Consider Gd2CCl2, which has a band gap of approximately 0.39 eV. Consider CsPbBr2.1Cl0.9, which has a band gap of approximately 2.47 eV. The valence and conduction bands of Bi12O15Cl6 are separated by 2.54 eV. Pb4SCl6's band gap is 2.5 eV.